Zn2BHO4
Bandgap: 5.33 eV

LaBiSSeO
Bandgap: 0.5 eV

Cu2OSeO3
Bandgap: 2.5 eV

ReO3
Bandgap: 0 eV

C4H4N6O5
Bandgap: 2.45 eV

SrLa2Ti3O10
Bandgap: 3.14 eV

Bi2OS2
Bandgap: 0.99 eV

Ga1.8In0.2O3
Bandgap: 4.36 eV

B2O3
Bandgap: 9.0 eV

Y3GaO6
Bandgap: 5.49 eV